Table 5. Gap of some solids
Material	$E_g$ (eV)
CsCa2Nb3O10	3.65
SrAl2O4	6.5